Energy gap
- Ag2ZnGeS4: 2.5 eV
- Hf3Ge2: 0 eV
- Na8Eu2(Ge2S6)2: 2.15 eV
- Cu2CdGeSe4: 1.2 eV
- Ge10Lu5Rh4: 0 eV
- Ag8GeTe6: 0.43 eV